For UPS, the band gap is zero.

For Pb2.8SBr1.8I1.9, Eg = 2.29 eV.

WS2 is a semiconductor whose band gap is 1.35 eV.

CuCr2S4 has no band gap: it is a metal.

Tl3PS4 (Eg = 2.2 eV) is a semiconductor.

The conduction band of Ho3GaS6 lies about 3.03 eV above its valence band.

Cd2GaAgS4 has a 2.28 eV band gap.

Mo6S3Br6 has a band gap of around 1.64 eV.

The conduction band of PbGa4S7 lies 3.08 eV above its valence band.

How wide is the band gap in NaSbS2? It's approximately 1.73 eV.